Table 8. Gap of some solids
Material	Eg (eV)
SrRbFe4As4	0
Ba0.75Sr1.25ZnWO6	3.58